Laboratory data

Experiment gives CeAu2Ge2 (I4/mmm, powder, ThCr2Si2-type tetragonal, for Ce, 1.5 K) an ordered moment of 1.9 μB. Experiment gives ScFeGe (P-62m, at 4 K, by neutron diffraction, on a single crystal, for Fe) an ordered moment of 0.53 μB. Experiment gives Er(MnSi)2 (I4/mmm, powder, for Mn, 1.8 K) an ordered moment of 2.3 μB. Experiments find that Nd2Hf2O7 (Fd-3m, powder, pyrochlore, for Nd, 0.1 K) has an ordered moment of 0.62 μB. Experiment gives NiMoO4 (C2/m, powder, for Ni, 1.5 K) an ordered moment of 1.6 μB. Experiments find that Yb2Sn2O7 (Fd-3m, at 0.052 K, by neutron diffraction, on a powder, for Yb) has an ordered moment of 1.1 μB. Experiment gives FeCuO2 (C2/m, powder, for Fe, 4 K) an ordered moment of 4.2 μB. Experiment gives CeAlSi (I41md, for Ce, 1.4 K) an ordered moment of 1.2 μB.